U2Pt2In is metallic, so its band gap is 0 eV. PtZr has no band gap: it is a metal. UPt5 is metallic, so its band gap is 0 eV. For Pt2Si2Y, the band gap is zero.